Y4AlSiNO8
Bandgap: 4.56 eV

dizinc titanate
Bandgap: 3.44 eV

MgSn(OH)6
Bandgap: 4.09 eV

barium metastannate
Bandgap: 3.1 eV